The energy gap is 0 eV for CaBi3, 2.52 eV for Hg4BiS2Cl5, 1.36 eV for RbBiS2 and 0 eV for Bi3Re3O11.